Bandgap
- BaTeH2(OF2)2: 5.9 eV
- La2CaB10O19: 8.3 eV
- KNb3O8: 3.7 eV
- Nb2SnO6: 2.3 eV
- BaNb2O6: 3.77 eV
- Mg(SbO3)2: 4.05 eV